Sr3Ir4Sn13
Bandgap: 0 eV

UPt4Ir
Bandgap: 0 eV

Ge2Ir2La
Bandgap: 0 eV

K2SnAs2S6
Bandgap: 1.89 eV